IrMo3 is a metal, with no energy gap. MoP2 is a metal (Eg = 0 eV).